Na₂Te₃Mo₃O₁₆ is known to have a bandgap of approximately 2.95 eV.

With a bandgap of approximately 3.84 eV, Sr₂TaInO₆ is a wide-gap material.

GaCuO₂ (Pna21) exhibits a bandgap of about 1.47 eV.

Sr₂CeIrO₆'s bandgap is approximately 0.3 eV.

The bandgap of LiBiO₃ is 1.63 eV.

The bandgap in ZnS0.7O0.3 amounts to around 3.1 eV.

With a bandgap of around 2.29 eV, Sr₂InO₃CuS is a semiconductor.

With a bandgap of approximately 3.31 eV, Ag₂SO₃ is a wide-gap material.

What is the bandgap of ScNb(PbO₃)₂? It is around 3.2 eV.

The accepted value for the bandgap of Nd₄Se₃O₄ is 1.87 eV.